The band gap is 4.4 eV for CaSnO₃ and 0 eV for Ca₂Cu₆P₅.